Bandgap
- ZnIn2Se4: 1.82 eV
- BaZnSnS4: 3.25 eV
- Cu2.10Zn1.02Ge0.77Si0.20Se4: 1.41 eV
- Li0.95Zn0.05Ge1.95Ga0.05N3: 3.81 eV
- ZnBaOS: 3.9 eV
- Zn4In2S7: 2.79 eV
- Zn0.88Mn0.12Te: 2.32 eV
- Zn2NBr: 3.28 eV
- Zn3Pb3TeV2O14: 3.68 eV
- MgZn3Te4: 2.4 eV